CuCrSnSe4
Forbidden gap: 0.5 eV

lanthanum chromium triantimonide
Forbidden gap: 0 eV

HoFe0.5Cr0.5O3
Forbidden gap: 1.94 eV

cesium antimonide
Forbidden gap: 1.6 eV

cesium tin(IV) chloride (Cs2SnCl6)
Forbidden gap: 3.9 eV

cesium tribromocuprate(II)
Forbidden gap: 1.8 eV